composition	value (measured) [fraction of Pb sites (upper bound)]
PbSe (Fm-3m, powder): Upper bound on the equilibrium solubility of Zn in rock-salt PbSe at 1273 K, as the fraction x of Pb replaced in Pb1-xZnxSe. The limit lies below this value, since powder of nominal x = 0.02, annealed for 48 h and water-quenched, already shows weak ZnSe X-ray peaks	0.02